Reported measurements

## GdRh3C0.50B0.50 (Pm-3m, cubic perovskite, 13 K)
Measured results
unit cell: a = 4.148 Å

## C12H8O2S (C2/c, 173 K)
Measured results
unit cell: a = 10.043 Å, b = 13.844 Å, c = 7.024 Å